composition & method & value [K] \\
\hline
Ti (P63/mmc, polycrystal): Temperature of the structural transition of Ti from hcp (alpha, stable below) to bcc (beta, stable above) at ambient pressure, on rapid heating; uncertainty 7 K & experiment & 1166 \\
Cu (Fm-3m, powder): Curie temperature (ferromagnetic to paramagnetic, approximate) of the fcc solid solution in which 44% of the Cu atoms are replaced by Fe; pure Cu has no magnetic order & experiment & 350 \\